For Cd0.9432Zn0.0568Te, the band gap is 1.55 eV. Another example is CdP₄, with a band gap of 1.0 eV. Consider CaCl₂, which has a band gap of about 10.5 eV. What is the band gap of CaPtSi₃? It has none, as it is a metal.